The valence and conduction bands of MgZn₃Te₄ are separated by 2.4 eV. Ba₃Ge₂O₄Te₃ has a band gap of around 2.08 eV. Eg(disilver telluride (Ag₂Te)) = 0.06 eV. Consider tellurium (Te), which has a band gap of 0.33 eV. How wide is the band gap in cadmium telluride? It's 1.48 eV. The band gap in NaScTe₂ amounts to 1.2 eV. The conduction band of BaTeH₂(OF₂)₂ lies 5.9 eV above its valence band. Consider Bi1.1Sb0.9Te2S, which has a band gap of about 0.36 eV. Mo₆Te₆I₂ has a band gap of 0 eV. It is a metal. Niobium(IV) telluride (NbTe₂) has no band gap: it is a metal.